Sr2SnSe3F2
Bandgap: 2.24 eV

Sr3GeOS4
Bandgap: 4.1 eV